MnCu2GeSe4 exhibits a band gap of 1.48 eV. Copper zinc tin selenide (Cu2ZnSnSe4) is known to have a band gap of approximately 1.0 eV. Distrontium copper trioxide is a semiconductor whose band gap is 1.5 eV. For copper (Cu), the band gap is zero. Cu2SiS3 exhibits a band gap of 2.56 eV. The band gap is 3.04 eV in Cu2SrSiS4, against 2.09 eV in C16H24Br2Cl2CuN2. Sr2ZnCu2(SeO)2 is characterized by a band gap of 2.16 eV. Take the band gap of Cu3Cd2In3S8 to be 1.43 eV. Cu3ScS3's band gap is 1.86 eV.